compound, source, value [mol% LiF]
"NaF (Fm-3m, 898 K): Solid solubility limit of LiF in crystalline NaF at 625 °C, just below the eutectic temperature (the most LiF that dissolves at equilibrium)", measured, 8